Yttrium platinum antimonide's band gap is approximately 0.16 eV.

LaPt₅ is a metal (E_g = 0 eV).